Cu3LiSn2O6
Energy gap: 2.2 eV

UPd2Sn
Energy gap: 0 eV